Values from experiment

formula & method & value [kX] \\
\hline
Al (Fm-3m, powder): Cubic lattice constant at 25 degC of Al with 1.13 at.% Ge in solid solution, up from 4.0413 kX in pure Al (1 kX = 1.00202 angstrom) & experiment & 4.0431 \\